[measured] Mg (P63/mmc, powder): Slope dTm/dP of the melting temperature of Mg at zero pressure; positive means that the melting point rises with pressure (uncertainty ±5 K/GPa): value = 60 K/GPa
[measured] CeAlGe (I41md): Slope of the antiferromagnetic ordering (Néel) temperature of CeAlGe with hydrostatic pressure (not uniaxial stress), up to 2.4 GPa, in the second of two crystals; positive means that TN, about 5 K at ambient pressure, rises on compression: value = 0.48 K/GPa
[measured] Ba2MnZn2(AsO)2 (I4/mmm, polycrystal): change of the resistivity's activation energy (1070 K at ambient pressure) with pressure, up to 2 GPa: value = -106 K/GPa
[measured] W (Im-3m): Slope dTm/dP of tungsten's melting temperature with pressure, measured up to 0.2 GPa (2000 bar); approximate, positive means the melting point rises under pressure: value = 90 K/GPa